The band-gap energy is 2.35 eV for Tl₄PbI₆ and 2.14 eV for lead tetroxide.